Table 5. Energy gap of some solids
Material	Eg (eV)
SrEr2S4	3.54
chromium antimony trisulfide (CrSbS3)	0.9